CeAuSb2 has a band gap of 0 eV. It is a metal.

For CeAgSb2, the band gap is zero.

What is the band gap of cerium disilicide (CeSi2)? It has none, as it is a metal.

For CeMg2, the band gap is zero.

CeTi2O6 has a 2.7 eV band gap.

For CeIr2, the band gap is zero.